Laboratory data

As measured, Y(FeGe)2 (I4/mmm, in the basal plane, 295 K) is found to have a resistivity of 200 μΩ cm.
As measured, EuGePt (P213, 295 K) is found to have a resistivity of 145 μΩ cm.
Nb3CoS6 (P6322, in the basal plane, 300 K) was studied experimentally, and its resistivity equals 240 μΩ cm.
As measured, U(SiIr)2 (P4/nmm, in the basal plane, 295 K) is found to have a resistivity of 240 μΩ cm.
U (Cmcm, polycrystal, 273 K) was studied experimentally, and its resistivity equals 28 μΩ cm.
CoSn (P6/mmm, in the basal plane, 295 K) was studied experimentally, and its resistivity equals 120 μΩ cm.
As measured, Fe2As (P4/nmm, polycrystal, 300 K) is found to have a resistivity of 220 μΩ cm.
RhSi (Pnma, film, orthorhombic B31 (MnP type), 300 K) was studied experimentally, and its resistivity equals 109.2 μΩ cm.
NbSiAs (P4/nmm, 300 K) was studied experimentally, and its resistivity equals 410 μΩ cm.
Na(SnAs)2 (R-3m, in the basal plane, 295 K) was studied experimentally, and its resistivity equals 170 μΩ cm.
As measured, La (P63/mmc, polycrystal, 295 K) is found to have a resistivity of 61.5 μΩ cm.
As measured, MoP2 (Cmc21, orthorhombic Cmc21, 300 K) is found to have a resistivity of 25.78 μΩ cm.